Gap
- Cu₆Sn₅: 0 eV
- Sn₃PO₅F: 3.62 eV
- Tl₂Sn(AsSe₃)₂: 1.08 eV
- In₄SnSe₄: 1.6 eV
- Gd₂Sn₂O₇: 4.9 eV
- Cs2SnCl4.86Br1.14: 4.03 eV